Table 3. Bandgap of some solids
Material	Eg (eV)
Sr2CaWO6	3.6
Rh4Sn13Sr3	0
Sr5Nb4O15	4.04
Sr2InSbO6	4.2